Forbidden gap
- Na₄SnSe₄: 2.17 eV
- Sb2Se1.5Te1.5: 0.09 eV
- manganese selenogallate (MnGa₂Se₄): 2.5 eV
- MnSb₂Se₄: 0.31 eV
- HfS1.6Se0.4: 1.73 eV
- Tl₄PbSe₃: 0.34 eV